Table 7. Band-gap energy of some solids
Material	$E_g$ (eV)
UNi₂	0
USi₃	0
UTl₃	0
U₃F₁₂(H₂O)	3.8